The bandgap is 1.9 eV for La₅Ti₂CuS₅O₇, 3.0 eV for Pb₂Ti₄O₉F₂, 0.93 eV for Ti₃N₄, 3.5 eV for Sm₂Ti₂O₇, 1.5 eV for Ti(SnO₂)₂ and 3.5 eV for Gd₂Ti₂O₇.